Measured properties

## Sr2InOsO6 (P21/c)
Measured results
Néel temperature: 26 K

## As2PdU (P4/nmm, by neutron diffraction)
Measured results
Néel temperature: 235 K

## CuSe2O5 (C2/c, by heat capacity and magnetic susceptibility, on single crystals)
Measured results
Néel temperature: 17 K

## Ba2YOsO6 (Fm-3m, by elastic neutron scattering, on a powder)
Measured results
Néel temperature: 69.7 K

## BaV3O8 (P21/m, roughly, by heat capacity, on a polycrystal)
Measured results
Néel temperature: 5.8 K

## PrMn2Si2 (I4/mmm, of the Mn moments, for Mn)
Measured results
Néel temperature: 368 K

## BaNa2Cu(VO4)2 (C2/c, roughly, of the Cu moments, in a field of about 6.9 T, from NMR spin-lattice relaxation, on a polycrystal, for Cu)
Measured results
Néel temperature: 0.25 K

## EuNi2Ge2 (I4/mmm, of the Eu moments, on a single crystal, for Eu)
Measured results
Néel temperature: 30.8 K